As is a narrow-gap material. Its band gap is 0.3 eV.

CaNi2As2 is a metallic conductor, and has no band gap.

How wide is the band gap in ZnAs2? It's approximately 0.92 eV.

ZnSiAs2 has a band gap of 1.7 eV.